Values from experiment

| formula | value [% per Co atom per formula unit], experimental |
|---|---|
| ZrNi5 (F-43m): Relative increase of the cubic unit-cell volume of ZrNi5 for each Ni atom per formula unit replaced by Co (positive = expansion), over single-phase AuBe5-type ZrNi5-xCox with x = 0, 1 and 2 | 0.84 |